| formula | value [A per unit Ge fraction], measured |
|---|---|
| NiGe (Pnma, film): Linear slope of the orthorhombic a lattice constant (Pnma) of NiSi1-xGex with Ge fraction x, from the X-ray fit a = 5.24 + 0.19x A between NiSi and NiGe. Positive means a grows with Ge content, so a shrinks by this amount per unit fraction of Ge in NiGe replaced by Si | 0.19 |